The band-gap energy is 1.65 eV for Cu3HoS3, 4.93 eV for HoNbO4, 0.15 eV for HoNi0.92Sb, 3.29 eV for HoCrO3, 1.73 eV for Cs2TeBr4I2 and 3.1 eV for Ba1.8H2.6I.